Gap
- Ce4Si3S12: 2.38 eV
- K4Ce2Ta10O30: 2.3 eV
- Ce2S3: 2.0 eV
- CeCrGe3: 0 eV